For CrAg(PS3)2, Eg = 1.32 eV.

Cu3HoS3 is a semiconductor. Its forbidden gap is approximately 1.65 eV.

Na2BaSnS4 possesses a forbidden gap of 3.27 eV.

Another example is NiS, with a forbidden gap of 0.15 eV.

SrTb2S4 exhibits a forbidden gap of approximately 2.88 eV.

Mg(ScS2)2 is a semiconductor. Its forbidden gap is 3.0 eV.

S's forbidden gap is 2.6 eV.

BaZnSnS4 possesses a forbidden gap of 3.25 eV.

Eg(TlTaS3) = 0.78 eV.

Another example is MgY2S4, with a forbidden gap of 2.38 eV.